Measured properties

Task: give the experimental result for Na3HSe (Pm-3m, powder, cubic antiperovskite, 300 K).
Answer: unit cell a = 4.559 Å